Band gap
- Sr₂GaNbO₆: 3.8 eV
- thulia: 5.4 eV
- Pr₂TeO₆: 3.7 eV
- Ca₂Ge₇O₁₆: 5.5 eV
- BYNO (Ba₂YNbO₆): 3.8 eV
- chromium(III) tantalate (CrTaO₄): 2.82 eV